composition	value (measured) [Al atoms per formula unit]
LiTaO3 (R3c): Solubility limit of Al replacing Li in LiTaO3 with Li-vacancy compensation: the greatest x in Li(1-3x)Al(x)TaO3 that keeps the LiTaO3 structure, beyond which a second phase forms	0.05